| Crystal | Eg (eV) |
|---|---|
| EuScCuS3 | 1.63 |
| Tl2Ge2Se5 | 2.0 |
| MgSrSnSe4 | 1.8 |
| BiCuOS0.5Se0.5 | 0.89 |
| GeS0.46Se0.54 | 1.36 |
| ReSeS | 1.39 |
| TlSbSe2 | 0.82 |
| Cu2.95SbSe4 | 0.29 |
| K4Hf3Se14 | 2.02 |
| LiIn2CuSe4 | 1.5 |